| Compound | Band gap (eV) |
|---|---|
| lanthanum copper oxytelluride (LaCuOTe) | 2.31 |
| LaSi5 | 0 |
| Ba2LaBiO6 | 1.6 |
| LaSeF (P4/nmm) | 2.2 |